Table 9. Band-gap energy of some solids
Material	$E_g$ (eV)
Rb4CuSb2Cl12	0.9
rubidium hexaiodoplatinate	1.33